{"formula": "C11H8BrN3O (P-1, 298 K)", "source": "experimental", "unit cell": "11.07 Å³ per atom"}
{"formula": "Sr3V1.8Mo0.2O8.1 (R-3m, 295 K)", "source": "experimental", "unit cell": "a = 5.644 Å, c = 20.082 Å"}
{"formula": "Y4GaSbS9 (Aea2, 293 K)", "source": "experimental", "unit cell": "a = 13.48 Å, b = 13.79 Å, c = 13.99 Å, 21.67 Å³ per atom"}
{"formula": "Li2VO2F (Fm-3m)", "source": "experimental", "unit cell": "a = 4.109 Å"}
{"formula": "H3CO3 (P21/c, 100 K)", "source": "experimental", "unit cell": "8.73 Å³ per atom"}
{"formula": "Sr2Ag2ZnAs3 (C2/m)", "source": "experimental", "unit cell": "a = 16.759 Å, b = 4.469 Å, c = 12.202 Å"}
{"formula": "EuRh2As2 (I4/mmm, tetragonal ThCr2Si2 type, 298 K)", "source": "experimental", "unit cell": "a = 4.075 Å, c = 11.295 Å"}
{"formula": "C18H8O17Pb2 (P-1, 298 K)", "source": "experimental", "unit cell": "12.40 Å³ per atom"}
{"formula": "PrNi2B2C (I4/mmm)", "source": "experimental", "unit cell": "a = 3.712 Å, c = 10.036 Å"}
{"formula": "NdSi2Ni2 (I4/mmm)", "source": "experimental", "unit cell": "a = 4.019 Å, c = 9.577 Å, 15.47 Å³ per atom"}
{"formula": "C7H13ClN2O5 (P21/c, 293 K)", "source": "experimental", "unit cell": "9.60 Å³ per atom"}
{"formula": "AgH16PbC6I3N2 (P21/c, 223 K)", "source": "experimental", "unit cell": "13.78 Å³ per atom"}